Measured properties

composition, source, elastic constant C33 [GPa]
SrMoO4 (I41/a), lab-measured, 104
"Ti (P6/mmm, 300 K)", lab-measured, 228.4
Se (P3221), lab-measured, 74.1
"Mg(OH)2 (P-3m1, brucite, trigonal, 300 K)", lab-measured, 46.3